Laboratory data

## C11H7N2O2 (P-1, 133 K)
Measured results
unit cell: 10.57 Å³ per atom

## C3H12O4N2 (P-1, 296 K)
Measured results
unit cell: 8.08 Å³ per atom